Gap
- scandium(III) selenide (Sc₂Se₃): 2.13 eV
- scandium orthovanadate (ScVO₄): 3.49 eV